What is the band gap of Sr0.93La0.07TiO3? It is 3.15 eV.

The band gap of AgLa3GeS7 is about 2.5 eV.

LaRh2As2 has a band gap of 0 eV. It is a metal.

SrLa4Ti4O15 has a band gap of 3.82 eV.

It takes around 8.7 eV to lift an electron across the band gap of lanthanum(III) phosphate.

How wide is the band gap in lanthanum oxide iodide? It's about 4.82 eV.

Lanthanum vanadium trioxide is known to have a band gap of about 1.1 eV.

With a band gap of 1.87 eV, lanthanum(III) hydride (LaH3) is a semiconductor.

LaRu2P2 is metallic, so its band gap is 0 eV.

La4Ti3O12 has a band gap of about 3.9 eV.